Reported measurements

compound	Vickers hardness (lab-measured) [GPa]
UCo (I213, polycrystal, 97% dense, load 9.807 N, 298 K)	4.6
PuNi2 (Fd-3m, polycrystal, load 0.245 N)	4.95
AgBiS2 (P-3m1, load 0.49 N)	0.738
TiB2 (P6/mmm, polycrystal, 98.9% dense, load 3 N)	24.52
Hf0.5MoNbTaW (Im-3m, load 49 N)	5.3
ScRh3B0.25C0.75 (Pm-3m)	6.1
Ta4WC5 (Fm-3m, 98.3% dense)	15.3
PtS (P42/mmc)	8.8
FeTiO3 (R-3, load 0.98 N)	6.86
Pd (Fm-3m)	0.452
Ta1.012Mo2.988 (Im-3m, load 9.81 N, 300 K)	3.89
NbC (Fm-3m)	18
HfTaC2 (Fm-3m, 95.7% dense, load 9.8 N)	20.4
W0.824Mo0.176 (Im-3m, load 9.81 N, 300 K)	3.36
Ti2GeC (P63/mmc, load 98 N)	5.5
Fe2O3 (R-3c)	10.5